| Material | Eg (eV) |
|---|---|
| Yb(MnSb)2 | 0.4 |
| MnO | 3.6 |
| MnTe | 1.3 |
| LuMnO3 | 1.1 |
| MnP4 (C2/c) | 0.28 |
| Cs2MnP2Se6 | 2.19 |